Cu(OH)Cl
Forbidden gap: 2.4 eV

Na2H3C3N3O4
Forbidden gap: 5.06 eV